The band gap in RuSi0.5Ge0.5 amounts to about 0.2 eV. LaPtSi has a band gap of 0 eV. It is a metal. Another example is Ce2SiS5, with a band gap of 2.34 eV. Pd2Si is a metal (Eg = 0 eV). Ca0.999Eu0.001MgSi2O6 has a wider band gap (7.9 eV) than ZnSiAs2 (1.7 eV).